Some typical values of the band gap are 0.25 eV for Bi₂TeSe₂, 2.71 eV for BiYWO₆, 1.2 eV for BiMn₂O₅, 2.95 eV for Cs3Sb0.26Bi1.74Cl9, 2.0 eV for BiOBr0.875I0.125, 3.5 eV for LiTa₃(Bi₂O₇)₂, 0.2 eV for Bi2Te1.6S1.4, 3.71 eV for BaBiClO₂, 2.62 eV for Rb₃Bi₂Br₉ and 0 eV for EuCuBi.